The conduction band of lithium metatantalate (LiTaO3) lies 4.7 eV above its valence band. The accepted value for the band gap of Sr3SiO is 0.84 eV. LiNb0.94Ta0.06O3's band gap is 3.87 eV. With a band gap of around 1.6 eV, KBiFe2O5 is a semiconductor. Potassium iodate and barium monoaluminate have band gaps of 4.02 and 5.8 eV, respectively. V2PO5 is known to have a band gap of about 0.48 eV. The conduction band of lanthanum aluminate (LaAlO3) lies 5.6 eV above its valence band. KZn2BO3Cl2 exhibits a band gap of about 6.39 eV. What is the band gap of V2Zn3O8? It is approximately 2.96 eV.